Experimental results

By experiment, one obtains for Ti0.914Nb0.086O2 (P42/mnm) a unit cell of a = 4.61 Å, c = 2.97 Å.